compound, source, value [site fraction]
"Ba5Ta4O15 (P-3m1, powder, 293 K): Nb occupancy of the 2c octahedral site (next to the vacant layer) in Ba5TaNb3O15, where 75% of Ta is replaced by Nb; a random distribution would give 0.75, so Nb prefers this site", lab-measured, 0.858